Measured properties

compound	value (experimental) [at%]
Ti2Ni (Fd-3m, polycrystal): Solubility limit of Sn in Ti2Ni at 950 °C in equilibrium with Ti3Sn and the Ti solid solution, as Sn's share of all atoms (the phase measures Ti66.3Ni33.1Sn0.6; Sn's site was not determined)	0.6